Table 6. Band gap of some solids
Material	Eg (eV)
RuSi0.5Ge0.5	0.2
RuAsS	1.2
ruthenium oxide (RuO2)	0
YRuB2	0